Laboratory data

[measured] Co3S4 (Fd-3m, powder, 295 K): Ni-S bond length on the tetrahedral (4-fold) site when Ni replaces all the tetrahedral Co of Co3S4 (NiCo2S4), at room temperature, ±0.012 Å; the tetrahedral Co-S bond in undoped Co3S4 is 2.184 ± 0.023 Å in the same work, so the change is within the error: value = 2.179 A
[measured] Sr(FeAs)2 (I4/mmm, powder, 295 K): Interlayer As-As distance in SrFe2As2 at 19.6 GPa hydrostatic pressure and room temperature, shortened from 3.41 A at ambient pressure: value = 2.59 A
[measured] Ni(HO)2 (P-3m1, nanostructure): Fe-O bond length around Fe3+ substituting for Ni in beta-Ni(OH)2 with Fe:Ni = 1:5 (one metal atom in 6), before electrochemical oxidation; an absolute distance from a fit to Fe K-edge X-ray absorption data: value = 2 A